How wide is the band gap in lutetium gallium garnet? It's 5.53 eV.

What is the band gap of CeORuP? It has none, as it is a metal.

With a band gap of approximately 3.7 eV, thulium orthovanadate is a wide-gap material.

With a band gap of 0.1 eV, NaOsO₃ is a narrow-gap material.